The band gap in TiOCl amounts to around 1.8 eV.

The band gap in BaTi₂O₅ amounts to about 3.4 eV.

TiGa₃ is metallic, so its band gap is 0 eV.

The conduction band of Th₃N₄ lies about 1.7 eV above its valence band.